K₂Ag₂SnSe₄ ($E_g$ = 1.8 eV) is a semiconductor. For Sn₃Se₅S, $E_g$ = 1.41 eV.